Ni0.5Zn0.5Fe2O4
Band-gap energy: 2.02 eV

ZFO (ZnFe₂O₄)
Band-gap energy: 1.9 eV

zinc antimonate
Band-gap energy: 3.38 eV

Cu2ZnSn0.3Ge0.7S4
Band-gap energy: 1.98 eV

NdZnAsO
Band-gap energy: 1.9 eV

zinc arsenide (Zn₃As₂)
Band-gap energy: 0.93 eV

zinc aluminum selenide (ZnAl₂Se₄)
Band-gap energy: 3.5 eV

Zn₃Pb₃TeP₂O₁₄
Band-gap energy: 4.9 eV

ZnAg
Band-gap energy: 0 eV

Cu2ZnSn0.5Ge0.5S4
Band-gap energy: 1.94 eV